Laboratory data

formula & method & unit cell \\
\hline
MoP2 (C2/m) & experiment & c = 7.472 Å \\
BaNd2CoS5 (I4/mcm) & experiment & a = 7.813 Å, c = 13.559 Å, 22.99 Å³ per atom \\
NiAu2F8 (P21/c) & experiment & 13.89 Å³ per atom \\
Ti0.51Fe0.47V0.02 (Pm-3m, B2 (CsCl type)) & experiment & a = 2.991 Å \\